Ni21Zr8 has a gap of 0 eV. It is a metal.

For BaZr0.92Fe0.08O3, the gap is approximately 3.2 eV.

The gap of zirconium dodecaboride (ZrB12) is 0 eV, as it is metallic.

For CsCuZrS3, E_g = 1.42 eV.

Consider BaHf0.176Zr0.824S3, which has a gap of approximately 1.88 eV.

SnZrSe3's gap is around 1.07 eV.

The gap of Zr4Al3 is 0 eV, as it is metallic.

Ni5Zr is metallic, so its gap is 0 eV.

Take the gap of ZrGeTe4 to be 0.5 eV.

E_g(RbCuZrS3) = 1.44 eV.